Laboratory data

composition & method & value [meV] \\
\hline
SiC (P63mc, 4-layer polytype): ionisation energy (depth below the conduction band edge) of the P donor on the cubic site of 4H-SiC at about 3.2e18 P per cm3 (P is generally taken to replace Si rather than C) & experiment & 82 \\